Band gap
- Nb3Sn: 0 eV
- Nb: 0 eV
- NbRe: 0 eV
- CoNb4Si: 0 eV
- CuNbO3 (monoclinic): 2.0 eV
- SmNbO4: 4.95 eV
- Nb2P5: 0 eV
- LaNbO4: 4.35 eV
- GaNb4S8: 0.13 eV
- NbSiAs: 0 eV